CeErS₃
Forbidden gap: 1.3 eV

stannous sulfide (SnS)
Forbidden gap: 1.08 eV

OsAsS
Forbidden gap: 1.3 eV

MgYb₂S₄
Forbidden gap: 2.5 eV

OsSbS
Forbidden gap: 1.2 eV

Ba2Hf0.96Zr1.04S6
Forbidden gap: 1.92 eV